Bandgap
- BaMgF₄: 9.5 eV
- MgYb₂S₄: 2.5 eV
- Mg₂SiO₄: 8.7 eV
- Mg₂CoH₅: 2.0 eV
- MgTi(NiSb)₂: 0.22 eV
- MgCu₂: 0 eV